Table 1. Gap of some solids
Material	$E_g$ (eV)
ZrRuAs	0
OsZrP	0
Zr₅Re₂₄	0
Ba₂ZrTiO₆	3.3